Task: give the experimental result for FeH12C4O8 (P21/c, 298 K).
Answer: unit cell 8.40 Å³ per atom

Task: give the experimental result for YbRhIn2 (Cmcm).
Answer: unit cell a = 4.182 Å, b = 10.24 Å, c = 8.075 Å

Q: What unit cell has been measured for LaInPd2 (P63/mmc, 293 K)?
A: a = 4.644 Å, c = 9.354 Å, 21.84 Å³ per atom.

Q: What unit cell has been measured for CdAgF4 (I4/mcm, powder)?
A: a = 5.42 Å.

Q: What unit cell has been measured for AlNi0.52Cu0.48 (Pm-3m)?
A: a = 2.911 Å.

Q: What unit cell has been measured for NaH8C3S3N3O3 (P21, 120 K)?
A: 11.50 Å³ per atom.

Q: What unit cell has been measured for Zr0.987Hf0.013SSe (P-3m1)?
A: a = 3.715 Å.

Task: give the experimental result for TeH4C6N2 (C2/c, 173 K).
Answer: unit cell 12.55 Å³ per atom

Q: What unit cell has been measured for LaF3 (P63/mmc)?
A: a = 4.148 Å, c = 7.354 Å, 13.70 Å³ per atom.

Task: give the experimental result for C3S2O2F4 (P21/c).
Answer: unit cell 17.21 Å³ per atom

Q: What unit cell has been measured for CuPC2O8 (Pbca)?
A: a = 8.701 Å, b = 9.96 Å, c = 17.011 Å, 15.36 Å³ per atom.

Task: give the experimental result for C4H7O4N7 (P-1, 173 K).
Answer: unit cell 9.74 Å³ per atom

Q: What unit cell has been measured for C56H62Si2 (P-1, 100 K)?
A: a = 8.19 Å, b = 11.438 Å, c = 12.144 Å.

Task: give the experimental result for Cs3MnF7 (P4/mbm).
Answer: unit cell a = 8.369 Å, c = 6.233 Å, 19.84 Å³ per atom

Task: give the experimental result for TbPS4 (I41/acd).
Answer: unit cell a = 10.696 Å, c = 19.053 Å, 22.71 Å³ per atom

Task: give the experimental result for SrH6C6N4 (C2/c, 297 K).
Answer: unit cell 10.50 Å³ per atom